| Crystal | Band gap (eV) |
|---|---|
| Zn₂Te₃O₈ | 3.75 |
| ZnS | 3.67 |
| ZnSe0.5Te0.5 | 2.3 |
| Cs₂ZnGe₃Se₈ | 2.31 |
| Zn0.76Ga0.24N0.24O0.76 | 2.83 |
| Zr0.8Ti0.2S3 | 1.65 |